CrFeO₃
Bandgap: 1.67 eV

PdCrO₂
Bandgap: 0 eV

dysprosium chromite (DyCrO₃)
Bandgap: 3.28 eV

chromium disilicide
Bandgap: 0.35 eV

Cr₃Rh
Bandgap: 0 eV

chromium(III) iodide
Bandgap: 1.2 eV

CrFeAs
Bandgap: 0 eV

Cs₂Cr₃As₃
Bandgap: 0 eV

manganese(II) chromite (MnCr₂O₄)
Bandgap: 2.5 eV

cobalt(II) chromite (CoCr₂O₄)
Bandgap: 2.5 eV